Band gap
- cerium orthoniobate (CeNbO4): 3.25 eV
- CeRuSi3: 0 eV
- Ce4Si3S12: 2.38 eV
- CeAuAl3: 0 eV
- BaCeCuS3: 1.8 eV
- CePtSi2: 0 eV